| Material | Eg (eV) |
|---|---|
| Ta₄Pd₃Te₁₆ | 0 |
| CoTa₂ | 0 |